Nb2SnO6 (C2/c, nanostructure, 1 nm, UV-vis diffuse reflectance) was studied experimentally, and its band gap equals 2.6 eV.
FeP2 (Pnnm) was studied experimentally, and its band gap equals 0.37 eV.
ErV2BiO8 (I41/amd, diffuse reflectance) was studied experimentally, and its band gap equals 2.63 eV.
LaBr3 (P63/m) was studied experimentally, and its band gap equals 5.9 eV.
Cu2.95SbSe4 (I-42m, optical absorption edge, 295 K) was studied experimentally, and its band gap equals 0.29 eV.
WSe2 (P63/mmc, monolayer, localized electric force microscopy, 300 K) was studied experimentally, and its band gap equals 2.27 eV.
As measured, Ba0.999La0.001SnO3 (Pm-3m, film, perovskite, hard x-ray photoelectron spectroscopy) is found to have a band gap of 3.11 eV.
C18H12 (P-1, lower end of the quoted range of measured gaps) was studied experimentally, and its band gap equals 2.9 eV.